$E_g$(CuIn₅S₈) = 1.3 eV. $E_g$(CdTm₂S₄) = 2.4 eV.